Values from experiment

formula & method & value [cm-1] \\
\hline
ZnGeN2 (Pna21, film): Position (not a shift) of the highest of three broad Raman peaks of ZnGeN2 with about 30% of Ge replaced by Sn; the breadth is attributed to cation-site disorder & experiment & 760 \\
BaTiO3 (P4mm, film, 295 K): Frequency of the A1(TO3) phonon of tetragonal BaTiO3 under 2.2% compressive biaxial strain (-2.2%, tensile positive) in the (001) plane, normal to the polar axis; it is raised from 522 cm-1 in the unstrained bulk crystal & experiment & 540 \\
S (R-3, polycrystal, 295 K): Raman frequency of the A1g libration of rhombohedral S6 compressed to 8.3 GPa at room temperature (120 cm-1 at ambient pressure in earlier work) & experiment & 162.2 \\
CaO (Fm-3m): Jahn-Teller tunnelling splitting (3 Gamma) of Ag2+ dopant ions in CaO: the height of the first excited vibronic singlet above the ground vibronic doublet & experiment & 3.9 \\
Sb2Te3 (R-3m, powder): Frequency of the A1g(1) Raman mode with 10% of the Sb replaced by Bi (Bi0.2Sb1.8Te3), down from a literature value of 70.6 cm-1 in pure Sb2Te3 & experiment & 68 \\
LiNbO3 (R3c): Crystal-field parameter Dq of the 3d levels of a Co2+ dopant ion in LiNbO3 (the octahedral t2g-eg splitting is 10 Dq), from its optical absorption bands; a single-ion level splitting, not a change of the band gap & experiment & 900 \\
PbS (Fm-3m): Approximate frequency of the upper (Pb-S) transverse optical mode in two-mode PbS1-xTex solid solution with 92% of the S replaced by Te, at room temperature & experiment & 155 \\
SiO2 (P3221, 293 K): Frequency of the strongest A1 Raman line of alpha-quartz-type Si1-xGexO2 with 95.6% of Si replaced by Ge (x = 0.956), down from 463.6 cm-1 in pure quartz & experiment & 442.6 \\
InAs (F-43m, film, 295 K): Frequency of the local vibrational mode of isolated, dilute 12C substituting for As in InAs, at room temperature & experiment & 527 \\
Ga2O3 (R-3c, film): Frequency of the upper A2u infrared TO phonon of corundum Ga2O3 with 15% of Ga replaced by Al; up from 545.0 cm-1 with no Al & experiment & 552.3 \\
ZnGeN2 (Pna21, film): Position (not a shift) of the lowest of three broad Raman peaks of ZnGeN2 with about 30% of Ge replaced by Sn; the breadth is attributed to cation-site disorder & experiment & 270 \\
MnF2 (P42/mnm, 1.2 K): Energy above the magnetic ground state of the localized magnon (magnetic-dipole-active spin excitation) of a dilute Fe2+ impurity on the Mn site of antiferromagnetic MnF2, with 0.04 mol% FeF2, in zero field at 1.2 K & experiment & 94.8 \\
GaN (P63mc, film, wurtzite, 300 K): phonon deformation potential a of A1(TO), per unit strain & experiment & -664 \\
La4Ti3O12 (R-3, powder, 20 K): Energy of the O2- to Mn4+ charge-transfer band peak (an electron lifted from the oxygen valence band to Mn), tentatively assigned to Mn on the nearly regular, centrosymmetric Ti(1) site of La4Ti3O12, with 0.067% of Ti replaced by Mn, at 20 K & experiment & 27581 \\
Ga2O3 (R-3c, film): Frequency of the second-lowest Eu infrared TO phonon of corundum Ga2O3 with 15% of Ga replaced by Al; up from 332.4 cm-1 with no Al & experiment & 341.2 \\
S (R-3, 295 K): Raman frequency of the A1g symmetric S-S stretching mode of rhombohedral S6 compressed to 7.9 GPa at room temperature (470 cm-1 at ambient pressure) & experiment & 474.9 \\
Al2O3 (R-3c): Trigonal crystal-field parameter v that splits the t2g ground level of dilute Ru3+ (4d5, strong-field case) in corundum, derived from electron spin resonance; positive, in the same sign convention as for Co2+ and V3+ in corundum. It is a splitting within the dopant's d levels, not a change of the band gap & experiment & 850 \\
Bi2Te2Se (R-3m, 295 K): Room-temperature frequency of the upper in-plane Raman mode, Eg(2), with all Se replaced by S (x = 1, nominal Bi2Te2S), against 103.5 cm-1 in unsubstituted Bi2Te2Se in the same work; the value is the frequency itself, not the shift & experiment & 104.5 \\
ZrS3 (P21/m): Raman wavenumber of the Bg(4) mode in unalloyed ZrS3 (x = 0); it falls on replacing Zr by Ti, to 230 cm-1 in Zr0.2Ti0.8S3 & experiment & 245 \\
CdTe (F-43m, film, 300 K): Frequency of the CdTe-like longitudinal optical (LO) phonon in Cd1-xZnxTe at x = 0.10, lowered from 166.5 cm-1 in pure CdTe & experiment & 162 \\
Ga2O3 (R-3c, film): Frequency of the second-lowest Eu infrared TO phonon of corundum Ga2O3 with 7% of Ga replaced by Al; up from 332.4 cm-1 with no Al & experiment & 336.1 \\
MoSe2 (P63/mmc, nanostructure, 4 layers, 4 K): Shift of the A1g Raman mode at 4 K, Cl-doped minus undoped (negative = softer), in 3-5 layer MoSe2 implanted with 5e13 Cl/cm2 and annealed; attributed to coupling with the donated electrons & experiment & -1.09 \\
Ba2LaNbO6 (C2/m, powder, 83 K): Energy of the excitation band assigned to charge transfer between O2- and the Mn4+ dopant (band position, not its onset) in Ba2LaNbO6 with 1% Mn on the Nb site, at 83 K & experiment & 31684 \\
HfN (Fm-3m): Position of the lower (transverse) zone-boundary acoustic Raman band under 21 GPa of pressure; up from 125 cm-1 at 0 GPa & experiment & 146 \\